Ag2BaSnS4 has a band gap of around 1.88 eV. Cs2Sb2Sn3S10 exhibits a band gap of 2.34 eV. Consider La3GaS5O, which has a band gap of 2.3 eV. NbMo6S8 is a metallic conductor, and has no band gap.